Cs5Cu3Cl6I2 is characterized by an energy gap of around 3.74 eV.

How wide is the energy gap in Cs2AgBr2I? It's about 3.53 eV.

TlI has a 2.8 eV energy gap.

With an energy gap of around 3.7 eV, Co(IO3)2 is a wide-gap material.

The energy gap in ZnI2 amounts to around 4.75 eV.

Sn2SbS2I3 has a 1.5 eV energy gap.